What is the band gap of Ba3SiO? It is 0.62 eV. Li2TiTeO6 is a wide-gap material. Its band gap is 3.67 eV.